[lab-measured] Y2.1Te3 (Fddd): unit cell = c = 25.9 Å